Experimental results

PH3O4 (P21/c, 295 K) | experimental | unit cell 9.12 Å³ per atom
Fe3C (Pnma, 100 K) | experimental | unit cell a = 5.084 Å, b = 6.74 Å, c = 4.514 Å, 9.67 Å³ per atom
LiCr0.2Mn1.8O4 (Fd-3m) | experimental | unit cell a = 8.223 Å
CaCO3 (R-3c, 297 K) | experimental | unit cell a = 4.988 Å, c = 17.061 Å, 12.25 Å³ per atom